Measured properties

[measured] NdPO4 (P21/c): unit cell = b = 6.95 Å
[measured] Na2OsO4 (P-62m, powder, hexagonal, 300 K): unit cell = a = 9.613 Å, c = 3.157 Å
[measured] Ce2Sb3Pd9 (Cmcm): unit cell = a = 13.769 Å, b = 8.041 Å, c = 9.348 Å, 18.48 Å³ per atom
[measured] USeO6 (P21/c): unit cell = 15.43 Å³ per atom
[measured] Mg0.97Co0.03O (Fm-3m, doped, rocksalt, 300 K): unit cell = a = 4.213 Å
[measured] FeS2 (Pca21): unit cell = a = 5.417 Å, b = 5.417 Å, c = 5.417 Å, 13.25 Å³ per atom
[measured] Mg2Pr3Sb3O14 (R-3m, powder, tripod kagome, rhombohedral pyrochlore derivative, hexagonal setting, 300 K): unit cell = a = 7.443 Å, c = 17.559 Å
[measured] Cu3Ni (Fm-3m): unit cell = a = 3.595 Å
[measured] ZrVP (Pnma): unit cell = a = 6.602 Å, b = 3.538 Å, c = 7.908 Å, 15.39 Å³ per atom
[measured] InTe (Fm-3m): unit cell = a = 6.154 Å
[measured] VSb2 (I4/mcm, 293 K): unit cell = a = 6.554 Å, c = 5.637 Å, 20.18 Å³ per atom
[measured] ZrPd3 (P63/mmc): unit cell = a = 5.612 Å, c = 9.235 Å